ZnSnO₃ is known to have a band gap of around 3.5 eV. Ba₂ZnS₃ has a 3.18 eV band gap. Li0.9Zn0.1Ge1.9Ga0.1N3 exhibits a band gap of approximately 3.72 eV. LaZn₃P₃ is a narrow-gap material with a band gap of about 0.4 eV.